The band gap of Mg3Sb2 is approximately 0.82 eV. MgSnN2 is a semiconductor. Its band gap is 2.3 eV. The conduction band of MgO lies about 7.8 eV above its valence band. Mg2SiO4 is known to have a band gap of about 8.7 eV. How wide is the band gap in MgNb2O6? It's around 4.2 eV. MgTe exhibits a band gap of around 3.5 eV.